Reported measurements

Measurements on GdCo4Al (P6/mmm, 4 K) yield a saturation moment per atom of 0.3333 μB. Measurements on MnSn0.166667Ge0.166667C0.333333 (Pm-3m, 1.8 K) yield a saturation moment per atom of 0.144 μB. Measurements on UCoGe (Pnma, orthorhombic TiNiSi-type, 2 K) yield a saturation moment per atom of 0.02333 μB. By experiment, one obtains for Fe2RuSi (Fm-3m, 5 K) a saturation moment per atom of 1.218 μB. By experiment, one obtains for GdNi (Cmcm, orthorhombic CrB type) a saturation moment per atom of 3.6 μB. Measurements on Ba3CoTa2O9 (P-3m1, powder, hexagonal (trigonal) triple perovskite, 2.1 K) yield a saturation moment per atom of 0.1033 μB. Measurements on YMn6Sn4Ge2 (P6/mmm, along c, 1.8 K) yield a saturation moment per atom of 0.9385 μB. Measurements on TmAl2 (Fd-3m, 2 K) yield a saturation moment per atom of 2.137 μB. Measurements on MnAs (P63/mmc, polycrystal, 2 K) yield a saturation moment per atom of 1.8 μB. By experiment, one obtains for Mn2.02V1.076Al0.904 (Fm-3m, 5 K) a saturation moment per atom of 0.455 μB. Measurements on GdPd3 (Pm-3m, cubic AuCu3 type, 1.8 K) yield a saturation moment per atom of 1.75 μB. Measurements on Ni0.45Pt0.55 (Fm-3m, 5 K) yield a saturation moment per atom of 0.08331 μB.